Bandgap
- Sr2TiO3F2: 3.36 eV
- tungsten trioxide: 2.7 eV
- Ba2CoWO6: 2.46 eV
- ZnBaOS: 3.9 eV
- Ba3ScInO5Cu2S2: 2.41 eV
- Pr3WO6Cl3: 3.34 eV